Consider Cd₄GeSe₆, which has a band gap of 1.77 eV.

Lanthanum aluminum germanide (LaAlGe) has no band gap: it is a metal.

What is the band gap of Ge₅Ir₃La₂? It has none, as it is a metal.

Another example is K₂FeGe₃Se₈, with a band gap of approximately 1.95 eV.

Take the band gap of cobalt orthogermanate (Co₂GeO₄) to be 3.16 eV.

Germanium diarsenide has a band gap of 1.06 eV.

The band gap in ZrGeTe₄ amounts to 0.5 eV.

YGe is a metal, with no band gap.

Consider Ge₃₈Sb₈I₈, which has a band gap of approximately 1.16 eV.

Li₂GeTeO₆ possesses a band gap of around 4.65 eV.